| Material | E_g (eV) |
|---|---|
| LuNi2B2C | 0 |
| Mn2AlB2 | 0 |